What is the energy gap of magnesium germanium phosphide? It is approximately 2.0 eV.

Hf3Ge is a metallic conductor, and has no energy gap.